V2PbO6 has a 2.6 eV band gap.

Barium pyrovanadate (Ba2V2O7) has a 3.09 eV band gap.

ScV0.6P0.4O4 has a 3.2 eV band gap.

For V2GeC, the band gap is zero.

Another example is holmium orthovanadate, with a band gap of 3.79 eV.

The band gap of OsV3 is 0 eV, as it is metallic.

How wide is the band gap in ytterbium orthovanadate (YbVO4)? It's 3.79 eV.

Take the band gap of PbVO3Cl to be 2.25 eV.

With a band gap of about 3.75 eV, strontium orthovanadate (Sr3V2O8) is a wide-gap material.

The conduction band of Zn3V2TeO10 lies 2.96 eV above its valence band.